Laboratory data

## Sc2S3 (Fddd, 1070 K): Solid solubility limit of copper, added as Cu2S, in Sc2S3 at 1070 K: the greatest Cu2S content of the Sc2S3-based solid solution along the Sc2S3-Cu2S join
Measured results
value: 14 mol % Cu2S